Reported measurements

By experiment, one obtains for Hg4As2I3 (Pa-3) a unit cell of a = 13 Å, 30.5 Å³ per atom.

By experiment, one obtains for CdHg4Te5 (F-43m) a unit cell of a = 6.47 Å.